| compound | magnetic order, experimental |
|---|---|
| Ca2Co2O5 (Pbcm, with a weak ferromagnetic component below 140 K, down to 1.8 K, by magnetic susceptibility, on a single crystal) | antiferromagnetic |
| CuSiO3 (Pmma, by specific heat and susceptibility, on a powder, at low temperature) | antiferromagnetic |
| Mn3Si2Te6 (P-31c, trigonal) | ferrimagnetic |
| HoGa2 (P6/mmm, in a collinear pattern, by neutron diffraction, on a powder, at low temperature) | antiferromagnetic |
| NdScSi (I4/mmm, by neutron diffraction, at low temperature) | ferromagnetic |
| PuSb (Fm-3m, by neutron diffraction, on a single crystal, at low temperature) | ferromagnetic |
| GdAu (Pm-3m) | antiferromagnetic |
| CoSO4 (Cmcm, by neutron diffraction) | antiferromagnetic |
| FeN (F-43m, at 4.2 K, by Mössbauer spectroscopy) | none |
| CeNiGe2 (Cmcm, orthorhombic CeNiSi2-type) | antiferromagnetic |
| CuMoO4 (P-1, doubling the 9.7 Å axis, at 0.4 K, by neutron diffraction, on a polycrystal) | antiferromagnetic |
| NaYbSe2 (R-3m, down to 0.05 K, from the specific heat, on single crystals) | none |
| NaFe3H6S2O14 (R-3m, k = (0, 0, 3/2), at low temperature) | antiferromagnetic |
| DyPtSn (P-62m, collinear, by neutron diffraction, at low temperature) | antiferromagnetic |
| EuZn2As2 (P-3m1, trigonal layered, 4 K) | antiferromagnetic |
| Tb (P63/mmc) | ferromagnetic |